OsZr has a band gap of 0 eV. It is a metal. EuZrS3 is known to have a band gap of 1.09 eV. ZrO2 is characterized by a band gap of approximately 5.8 eV. Zr5Pt3 is metallic, so its band gap is 0 eV. Consider Zr0.8Ti0.2S3, which has a band gap of 1.65 eV. Cs2ZnGe3Se8 possesses a band gap of 2.31 eV.